Values from experiment

RbFeSe2 (C2/c, by neutron diffraction, for Fe) by measurement -> ordered moment 2.7 μB